Table 2. Forbidden gap of some solids
Material	Eg (eV)
BiOBr0.125I0.875	1.75
Sb2PbO6	3.54
Bi2CrO6	2.05
Ti3GaO	0
K0.3MoO3	0.15
ZrO2	5.8
CuCo2O4	1.38
Cu2OSeO3	2.5
Cu6Si6O24H12	3.8
NiO	3.85